Table 8. Bandgap of some solids
Material	Eg (eV)
CsPbBr0.9Cl2.1	2.72
CsPbBr1.5Cl1.5	2.72
barium orthoplumbate	1.7
Pb2Pd(SeO3)2Cl2	1.96
lead	0
lead(II) selenide	0.27
potassium lead chloride (KPb2Cl5)	4.79
strontium orthoplumbate	1.75
Ta3PbS6	0
AuPb3	0